Experiments find that KYF4 (P32, 293 K) has a unit cell of a = 14.01 Å, c = 10.06 Å, 15.8 Å³ per atom.
Experiments find that Ca3Ru2O7 (Cmc21, orthorhombic double-layered perovskite (Ruddlesden-Popper n=2), c, setting, 4.5 K) has a unit cell of c = 19.49 Å.
Experiment gives SmO (Fm-3m) a unit cell of a = 4.99 Å, 15.5 Å³ per atom.
Experiments find that YPb3 (Pm-3m) has a unit cell of a = 4.82 Å, 28.0 Å³ per atom.
Experiment gives C5H13O4N3S (P-1, 293 K) a unit cell of 9.6 Å³ per atom.
Experiments find that Ni3Sn2S2 (R-3m, powder) has a unit cell of a = 5.46 Å, c = 13.2 Å.
Experiments find that La3IrBr3 (I4132, 293 K) has a unit cell of a = 12.17 Å, 32.2 Å³ per atom.
Experiment gives Co1.48MnGa1.52 (Fm-3m) a unit cell of a = 5.82 Å.
Experiments find that CoFe2O4 (Fd-3m, nanostructure) has a unit cell of a = 8.35 Å.
Experiments find that Ti2Al0.39Ga0.61C (P63/mmc) has a unit cell of a = 3.06 Å, c = 13.46 Å.
Experiments find that BCl3 (P63/m) has a unit cell of a = 6.14 Å, c = 6.6 Å, 26.9 Å³ per atom.
Experiments find that FeH12C4NCl4 (Pma2, 295 K) has a unit cell of a = 14.28 Å, b = 6.45 Å, c = 6.45 Å, 13.5 Å³ per atom.